By experiment, one obtains for C4H9O2NS (P-1, 135 K) a unit cell of 8.78 Å³ per atom.
By experiment, one obtains for Ni2ScSbO6 (R3, powder, trigonal corundum-related Ni3TeO6 type, hexagonal setting, 295 K) a unit cell of a = 5.168 Å, c = 14.012 Å.